Table 3. Gap of some solids
Material	$E_g$ (eV)
Rh3Bi14	0
RbBiS2	1.36
Mn(BiTe2)2	0.17
Ba2BiInSe5	1.4
AgBiTe2	0.3
Cs3Sb0.96Bi1.04Cl9	2.83